According to lab measurements, SiC (P63mc, 6-layer polytype, in the basal plane, 300 K) has a linear thermal expansion coefficient of 2.3 10⁻⁶/K.